Laboratory data

- ZrNi2 (Fd-3m, 870 K): Solubility limit: the largest fraction x of Zr replaced by Y in the cubic Laves phase YxZr1-xNi2 at 870 K (upper end of its homogeneity range, x = 0.12 to 0.20): value (measured) 0.2 Y atoms per formula unit